| Crystal | E_g (eV) |
|---|---|
| Cu2HgSnSe4 | 0.17 |
| ZnCu1.6Ag0.4SnSe4 | 0.95 |
| Y2Rh3Sn5 | 0 |
| Ag2BaSnSe4 | 1.42 |